CsAgTeS3 is a semiconductor with an energy gap of approximately 2.4 eV. The energy gap of disilver dimolybdate is approximately 2.63 eV. The conduction band of AgLa3GeS7 lies 2.5 eV above its valence band. Ba3Sc2Ag2Se2O5 is a semiconductor with an energy gap of 2.58 eV. AgAs2La has no energy gap: it is a metal. What is the energy gap of LaAg? It has none, as it is a metal.